Bandgap
- LaRh5: 0 eV
- Ce2Ge5Rh3: 0 eV
- Nb3Rh: 0 eV
- TiRh: 0 eV
- La2Rh3Ge5: 0 eV
- RhAsS: 1.2 eV